The band gap is 1.7 eV for Tl₂GeSe₃, 3.54 eV for Li0.8Zn0.2Ge1.8Ga0.2N3, 3.16 eV for cobalt orthogermanate, 1.8 eV for silver metagermanate (Ag₂GeO₃), 1.07 eV for Cu2GeS0.6Se2.4 and 0.58 eV for Ba₃GeO.